The gap is 0.92 eV for Ba₂TbBiO₆ and 0 eV for Dy₂O₂Bi.